| Material | Band gap (eV) |
|---|---|
| MgY2S4 | 2.38 |
| Ce4Si3S12 | 2.38 |
| KBa2SnS4Cl | 2.3 |
| Pb9Sb22S42 | 1.48 |
| K2Cu2GeS4 | 2.3 |
| Ba8Sn4S15 | 2.31 |
| Ba2As2S5 | 2.02 |
| Cu2EuGeS4 | 2.32 |
| PdS2 | 0.7 |
| Mg(ScS2)2 | 3.0 |